Measured properties

composition & method & unit cell \\
\hline
HoPH5CO7 (P-1, 296 K) & experiment & 10.5 Å³ per atom \\
CdCu2GeTe4 (I-42m) & experiment & a = 6.13 Å \\
Cs2UCl4O2 (C2/m) & experiment & 29.2 Å³ per atom \\
FeBiS2Br (C2/m, powder) & experiment & a = 12.5 Å, b = 3.88 Å, c = 9.37 Å \\